Sr2CrNbO6
Band gap: 2.36 eV

Sr2Mg(BO3)2
Band gap: 7.21 eV

Sr2Ta2O7
Band gap: 4.6 eV

SrGe3
Band gap: 0 eV

SrFe4Sb12
Band gap: 0 eV

Sr2MgSi2O7
Band gap: 7.0 eV

SrCrO4
Band gap: 2.44 eV

SrPd2Bi2
Band gap: 0 eV

Sr2MnGe2O7
Band gap: 3.5 eV

Sr
Band gap: 0 eV